Ba1.724H2.447Cl
Band-gap energy: 3.1 eV

silver chloride
Band-gap energy: 3.2 eV

CsPbBr1.5Cl1.5
Band-gap energy: 2.72 eV

Cs2SnCl5.11Br0.89
Band-gap energy: 4.42 eV

Hg4BiSe2Cl5
Band-gap energy: 2.53 eV

Cs2SnCl4.86Br1.14
Band-gap energy: 4.03 eV